Nb3Cl8
Energy gap: 1.12 eV

Ca3Fe2Cl2O5
Energy gap: 2.08 eV

CsSnCl3
Energy gap: 2.8 eV

Pb2TiOF(SeO3)2Cl
Energy gap: 3.34 eV

Al2Ag2Bi2S3Cl8
Energy gap: 2.2 eV

CsPb2Cl5
Energy gap: 4.27 eV